As measured, UO3 (Fddd, 298.15 K) is found to have a heat capacity of 81.72 J/(mol K).
PtS2 (P-3m1, 298.15 K) was studied experimentally, and its heat capacity equals 65.91 J/(mol K).
As measured, Nb (Im-3m, 295 K) is found to have a heat capacity of 24.71 J/(mol K).
As measured, Cd (P63/mmc, 298.15 K) is found to have a heat capacity of 25.98 J/(mol K).
As measured, CH4N2S (Pnma, 298.15 K) is found to have a heat capacity of 96.88 J/(mol K).
As measured, CuO (C2/c, 298.15 K) is found to have a heat capacity of 42.3 J/(mol K).
SrCo2As2 (I4/mmm, 300 K) was studied experimentally, and its heat capacity equals 120 J/(mol K).
Ge (Fd-3m, 298.15 K) was studied experimentally, and its heat capacity equals 23.22 J/(mol K).
As measured, N2O5 (P63/mmc, 298 K) is found to have a heat capacity of 143.1 J/(mol K).
As measured, CdTe (F-43m, 300 K) is found to have a heat capacity of 50.64 J/(mol K).
As measured, CaMoO4 (I41/a, 298.15 K) is found to have a heat capacity of 114.3 J/(mol K).
MnCO3 (R-3c, 298.15 K) was studied experimentally, and its heat capacity equals 80.8 J/(mol K).
Pr2Rh2Ga (Cmce, orthorhombic ordered La2Ni3-type, 295 K) was studied experimentally, and its heat capacity equals 128 J/(mol K).
As measured, CaSiO3 (P-1, 298.15 K) is found to have a heat capacity of 86.2 J/(mol K).
As measured, NaAlSi2O6 (C2/c, 298.15 K) is found to have a heat capacity of 159.9 J/(mol K).
As measured, NdSbTe (P4/nmm, tetragonal ZrSiS-type, 295 K) is found to have a heat capacity of 74.01 J/(mol K).
GdCoIn5 (P4/mmm, 300 K) was studied experimentally, and its heat capacity equals 186 J/(mol K).
As measured, Tb (P63/mmc, 298.15 K) is found to have a heat capacity of 28.9 J/(mol K).
Ni2SiO4 (Fd-3m, 298.15 K) was studied experimentally, and its heat capacity equals 120.8 J/(mol K).
As measured, ZrH2 (I4/mmm, 298.15 K) is found to have a heat capacity of 30.99 J/(mol K).
As measured, MgCr2O4 (Fd-3m, 298.15 K) is found to have a heat capacity of 126.8 J/(mol K).
LiBH4 (Pnma, 298.15 K) was studied experimentally, and its heat capacity equals 82.62 J/(mol K).
As measured, MgAl2O4 (Fd-3m, 298.15 K) is found to have a heat capacity of 115.9 J/(mol K).
NiBr2 (R-3m, 302.95 K) was studied experimentally, and its heat capacity equals 75.54 J/(mol K).